Band gap
- CsAgCl2: 4.17 eV
- Ag2BaSnS4: 1.88 eV
- Ag2GeO3: 1.8 eV
- AgIO4: 1.69 eV